Consider Y4S3(Si2O7), which has a band gap of approximately 3.6 eV.

Nb2SC is a metal (Eg = 0 eV).

The band gap of Cu0.68Ga0.64Ge0.35S2 is 2.3 eV.

How wide is the band gap in EuZrS3? It's approximately 1.09 eV.

Eg(CdYb2S4) = 2.5 eV.

Take the band gap of AgHgAsS3 to be 1.9 eV.

CuAgZnSnS4 is characterized by a band gap of around 1.4 eV.

RbCu2VS4's band gap is around 1.45 eV.

The valence and conduction bands of BaCu2S2 are separated by approximately 2.3 eV.

Zr0.2Ti0.8S3 has a 1.19 eV band gap.